Table 1. Bandgap of some solids
Material	Eg (eV)
KFeS2	0.35
K2PdBr4	1.82
K2Zn3S4	3.7
KNb3O8	3.7
Kr	11.61
LaOs2	0
LaRu4As12	0
LaZn3P3	0.4
La2MoO6	3.65
LaH3	1.87